Table 2. Band-gap energy of some solids
Material	Eg (eV)
cobalt ditelluride (CoTe2)	0
Nb3Te4	0